CaTl3 is a metal, with no band gap. The conduction band of Tl2Hg3Te4 lies 0.9 eV above its valence band. TlGaS2 is a semiconductor with a band gap of 2.45 eV. For Tl4GeSe4, the band gap is around 1.6 eV. It takes about 1.8 eV to lift an electron across the band gap of Tl3VS4. TlSe is a semiconductor whose band gap is 0.74 eV. For Tl5Te3, the band gap is zero. TlInS2 is characterized by a band gap of 2.2 eV. Consider Tl2TeI6, which has a band gap of 1.47 eV. TlFeSe2 possesses a band gap of 0.68 eV.